Some typical values of the gap are 1.5 eV for LaZnPO, 3.06 eV for Ti0.96Cu0.04O2, 4.0 eV for Li4WO5 and 3.02 eV for InGaZn9O12.